LiNb0.25Ta0.75O3's energy gap is 4.18 eV.

Consider NaAsSe2, which has an energy gap of 1.87 eV.

NaAl(MoO4)2 has a 4.5 eV energy gap.

For K2Na2Sn3S8, the energy gap is about 2.38 eV.

The conduction band of NaHfCuS3 lies 1.5 eV above its valence band.

Hg4Na is a metal (E_g = 0 eV).

The energy gap in Na2Ga2SnS6 amounts to around 2.29 eV.

For Na(FeSb3)4, the energy gap is zero.

Take the energy gap of NaOsO3 to be around 0.1 eV.

Sodium (Na) has an energy gap of 0 eV. It is a metal.